formula	unit cell (lab-measured)
NdVO4 (I41/amd)	a = 7.33 Å, c = 6.43 Å, 14.39 Å³ per atom
CH7N7O4 (Pc, 293 K)	a = 3.599 Å
LuSc(FeO3)2 (P63cm)	a = 5.866 Å, c = 11.714 Å
CaU(SeO4)2 (P-1)	a = 5.55 Å, b = 6.641 Å, c = 11.013 Å
KScO2 (R-3m, powder)	c = 18.3 Å
Na2FeH4C5N6O3 (Pnnm, 11 K)	a = 6.124 Å, b = 11.837 Å, c = 15.547 Å, 13.42 Å³ per atom
LaZn2 (Imma)	a = 4.689 Å, b = 7.638 Å, c = 7.593 Å
Gd2Sn2O7 (Fd-3m, powder)	a = 10.459 Å